compound	direction of the moments (experimental)
NdZnPO (R-3m, at 0.3 K, by neutron diffraction, on a powder)	along c
Ba2FeReO6 (Fm-3m, the short axis of a slight tetragonal distortion, at 299 K, by x-ray diffraction in a field, on a polycrystal)	along [001]
EuRh2Si2 (I4/mmm, of the Eu moments, at 2 K, from magnetisation curves, on a single crystal, for Eu)	in the basal plane
LaMnSbO (P4/nmm, at 1.5 K, by neutron diffraction, on a powder)	along c
USi2Ir2 (P4/nmm, at 2 K, from the magnetisation, on a single crystal)	along c
Sm2Ti2O7 (Fd-3m, at 0.05 K, by neutron diffraction, on a single crystal)	along the local [111] axes, towards or away from each Sm tetrahedron's centre
K2FeH2Cl5O (Pnma, at 2 K, by magnetic susceptibility, on a single crystal)	along the 13.8 Å axis
UIrSi3 (I4mm, at 2 K, from magnetisation curves, on a single crystal)	along c